Measurements on Sc2Ni2Sn (P4/mbm) yield a unit cell of a = 7.09 Å, c = 3.38 Å, 17.0 Å³ per atom. Measurements on Gd11Pd4In9 (Cmmm, powder) yield a unit cell of a = 14.61 Å, b = 21.98 Å, c = 3.7 Å. Measurements on Sn0.6In0.4Te (Fm-3m, rock salt) yield a unit cell of a = 6.28 Å. By experiment, one obtains for Cu0.641Pd0.664Sn (P63/mmc) a unit cell of a = 4.29 Å, c = 5.33 Å. Measurements on SiI4 (Pa-3) yield a unit cell of a = 11.98 Å, 43.0 Å³ per atom. Measurements on ThSeO (P4/nmm, 100 K) yield a unit cell of a = 4.02 Å, c = 7.02 Å, 18.9 Å³ per atom. By experiment, one obtains for LiCoMnO4 (Fd-3m, powder, cubic normal spinel, 300 K) a unit cell of a = 8.06 Å. By experiment, one obtains for NaSrMn2F7 (Fd-3m, 293 K) a unit cell of a = 10.8 Å. By experiment, one obtains for Sr2C5PO8NH8 (P-1, 295 K) a unit cell of 10.9 Å³ per atom. By experiment, one obtains for Ba2CaFe2CuF14 (C2/c) a unit cell of 13.7 Å³ per atom. Measurements on TeVO4 (P21/c, powder, monoclinic beta, 10 K) yield a unit cell of a = 4.34 Å, b = 13.49 Å, c = 5.44 Å. Measurements on Fe2WO6 (Pbcn) yield a unit cell of a = 4.58 Å, b = 16.77 Å, c = 4.97 Å, 10.6 Å³ per atom. By experiment, one obtains for (NH4)2CuCl4 (Cmce) a unit cell of b = 7.2 Å. Measurements on Rb3InSi5H2O14 (Cc, 298 K) yield a unit cell of 14.2 Å³ per atom. By experiment, one obtains for NaC4O3N2H4Br (C2/c, 298 K) a unit cell of 11.9 Å³ per atom. By experiment, one obtains for H5C6NO3 (P21, 298 K) a unit cell of 10.3 Å³ per atom. By experiment, one obtains for BaSiPt (P213, powder) a unit cell of a = 6.64 Å. By experiment, one obtains for IrO2 (P42/mnm, powder) a unit cell of a = 4.5 Å, c = 3.15 Å. Measurements on C11H7O3Re (P-1, 150 K) yield a unit cell of 11.5 Å³ per atom. Measurements on InH10N2Cl5O (Pnma) yield a unit cell of a = 13.95 Å, b = 10.09 Å, c = 7.15 Å, 13.2 Å³ per atom. By experiment, one obtains for Cs3Fe2Cl9 (P63/mmc) a unit cell of a = 7.24 Å, c = 17.78 Å, 28.8 Å³ per atom. Measurements on Co(HO)2 (P-3m1, powder, 293 K) yield a unit cell of a = 3.18 Å, c = 4.64 Å. Measurements on TaAs (I41md) yield a unit cell of a = 3.43 Å, c = 11.63 Å. Measurements on LuMn6GaGe5 (P6/mmm) yield a unit cell of a = 5.18 Å, c = 8.15 Å.